Nb5Sb4 has no band gap: it is a metal. What is the band gap of Hg2Nb2O7? It is approximately 1.8 eV. Nb3S4 is a metal (Eg = 0 eV). CaBi2Nb2O9 is characterized by a band gap of 3.46 eV. For Nb5Ge3, the band gap is zero. Cu3NbS3.2Se0.8 is a semiconductor with a band gap of approximately 2.43 eV.